Measured properties

- Sb2Te2Se (R-3m, powder): bulk modulus (measured) 44 GPa
- CrB (Cmcm, powder): bulk modulus (measured) 269 GPa
- BaO (Fm-3m, powder): bulk modulus (measured) 72 GPa
- Ce2O3 (P-3m1, powder, hexagonal A-type, 300 K): bulk modulus (measured) 107 GPa
- As2O3 (P21/c, fitted together with its high-pressure forms, by compression): bulk modulus (measured) 15.4 GPa
- Na1.002Al1.024Si1.979O6 (C2/c): bulk modulus (measured) 134.4 GPa
- LiAlSi2O6 (C2/c, low-pressure clinopyroxene C2/c): bulk modulus (measured) 138.3 GPa
- Mn2O3 (Ia-3, powder): bulk modulus (measured) 169.1 GPa
- Y (P63/mmc): bulk modulus (measured) 41.2 GPa
- PNO (I-42d): bulk modulus (measured) 71 GPa
- Mg2SiO4 (Pnma, olivine): bulk modulus (measured) 128 GPa
- SrAl2Si2 (P-3m1, powder, alpha, trigonal CaAl2Si2-type, 300 K): bulk modulus (measured) 64 GPa
- Ca1.01Sn1.01Fe0.01Si0.98O5 (C2/c): bulk modulus (measured) 121 GPa
- CaCrO4 (I41/amd, powder): bulk modulus (measured) 103.7 GPa
- YbO (Fm-3m, give or take 10, by x-ray diffraction under pressure): bulk modulus (measured) 130 GPa
- CuS2 (Pa-3, powder): bulk modulus (measured) 99 GPa